By experiment, one obtains for Ca3TaGa3(SiO7)2 (P321, 4.2 K) an elastic constant C14 of 1.2 GPa.